Rb3Ti3P5O20
Forbidden gap: 3.54 eV

Yb2O3
Forbidden gap: 4.9 eV

Pb2Ge(SeO3)4
Forbidden gap: 4.1 eV

FeAgO2
Forbidden gap: 1.82 eV